Band-gap energy
- Ba1.9Eu0.1MgSi2O7: 6.89 eV
- Ba2FeSbS5: 0.95 eV